For Ag2SnTe3, the band gap is 0.08 eV.

The band gap of CeSn3 is 0 eV, as it is metallic.

Another example is Sm2Ti2S2O5, with a band gap of 2.0 eV.

For Sm, the band gap is zero.

SmInO3's band gap is about 4.12 eV.

CuSm3GeS7 is a semiconductor with a band gap of 2.29 eV.

Sm2Mn3Sb4S12 and CsCdSmSe3 have band gaps of 1.5 and 2.47 eV, respectively.

SmSF has a 2.53 eV band gap.

SmPt2Si2 has a band gap of 0 eV. It is a metal.